Measured properties

- Sr2CuClO2 (P3121): unit cell (measured) a = 4.003 Å, c = 27.679 Å, 21.34 Å³ per atom
- Ba16Nb5N19 (P-1): unit cell (measured) 20.94 Å³ per atom
- KBi2 (Fd-3m, powder): unit cell (measured) a = 9.501 Å
- K2ScSi2O6F (P42/mnm, 293 K): unit cell (measured) a = 8.994 Å, c = 8.276 Å, 13.95 Å³ per atom
- NaGeSbO5 (C2/c): unit cell (measured) 12.40 Å³ per atom
- CsCuZrS3 (Cmcm, 293 K): unit cell (measured) c = 9.848 Å
- CaB2H10O9 (P-1): unit cell (measured) 8.07 Å³ per atom
- Zn0.422Ga0.413S (F-43m): unit cell (measured) a = 5.297 Å
- SmCuSeF (P4/nmm): unit cell (measured) a = 4.058 Å, c = 8.813 Å
- RbAuSe2O8 (C2/m): unit cell (measured) 15.55 Å³ per atom
- C6H5O2N2F (P21/c, 120 K): unit cell (measured) 9.74 Å³ per atom
- MnCu2SnS4 (I-42m, 300 K): unit cell (measured) a = 5.517 Å, c = 10.806 Å